The energy gap of UAuCu₄ is 0 eV, as it is metallic.

How wide is the energy gap in KPAuSe₃? It's 1.93 eV.

CeAuAl₃ is a metallic conductor, and has no energy gap.

What is the energy gap of Zr₃Au? It has none, as it is a metal.